Laboratory data

Measurements on FeP (Pnma, the largest along the helix, at 4.2 K, by zero-field NMR, on a powder, for P) yield a hyperfine field of 0.86 T.
By experiment, one obtains for Cu3TePbO7 (Pnma, roughly, the larger of two copper sites' fields, at 2 K, by zero-field nuclear magnetic resonance, on a single crystal, for Cu) a hyperfine field of 10.3 T.
Measurements on PrFeAsO (P4/nmm, an average, above the ordering of the Pr moments, at 25 K, by Mössbauer spectroscopy, on a polycrystal, for Fe) yield a hyperfine field of 4.99 T.
Measurements on BaFe2S3 (Cmcm, at 9 K, by Mössbauer spectroscopy, on a powder, for Fe) yield a hyperfine field of 13.5 T.
Measurements on EuCo2P2 (I4/mmm, at 1.6 K, by zero-field NMR, on a single crystal, for Eu) yield a hyperfine field of 25.75 T.
By experiment, one obtains for EuFe2P2 (I4/mmm, at 5 K, by Mössbauer spectroscopy, on a polycrystal, for Eu) a hyperfine field of 30.1 T.